Measured properties

Measurements on Tm2O3 (Ia-3) yield a shear modulus of 69.39 GPa.
By experiment, one obtains for Nd2SrAl2O7 (I4/mmm, polycrystal) a shear modulus of 104 GPa.